SnPbO₃ is a semiconductor with a gap of 2.8 eV. How wide is the gap in plumbic oxide (PbO₂)? It's 1.7 eV.